With a band gap of 2.25 eV, K6Sb12O18(SbS3)2 is a semiconductor.

PbSbO2Br is known to have a band gap of 2.67 eV.

Ca3AlSb3 is a semiconductor with a band gap of around 0.65 eV.

Consider Ba2FeSbS5, which has a band gap of 0.95 eV.

GaAs0.5Sb0.5 is characterized by a band gap of around 0.81 eV.

Cs3Bi0.96Sb1.04Br9 is known to have a band gap of around 2.47 eV.

Sr(ZnSb)2 has a 0.27 eV band gap.

PdSbTe is metallic, so its band gap is 0 eV.

Mg(SbO3)2 has a band gap of 4.05 eV.

How wide is the band gap in In0.14Ga0.86Sb? It's 0.55 eV.